Table 9. Forbidden gap of some solids
Material	$E_g$ (eV)
CsSnCl2.7Br0.3	2.71
CsCdCeSe3	2.4
CsMgCl3	8.5
CsSbS6	2.25
CuInS2	1.53
CsCuS6	2.2